Consider Co2Ge3Te3, which has a band gap of 0.77 eV.

BaCuTeF (E_g = 2.3 eV) is a semiconductor.

Ba2ZnTeO6 possesses a band gap of approximately 3.52 eV.

With a band gap of approximately 1.95 eV, RbCuTeS3 is a semiconductor.

K2ZnTe2 (E_g = 3.0 eV) is a semiconductor.

The accepted value for the band gap of zinc telluride (ZnTe) is approximately 2.26 eV.

Ga2Se0.3Te2.7 is a semiconductor with a band gap of 1.15 eV.

Pd3Te is a metallic conductor, and has no band gap.

The valence and conduction bands of silver indium ditelluride (AgInTe2) are separated by approximately 0.96 eV.

PbTe0.45Se0.35S0.2 possesses a band gap of around 0.34 eV.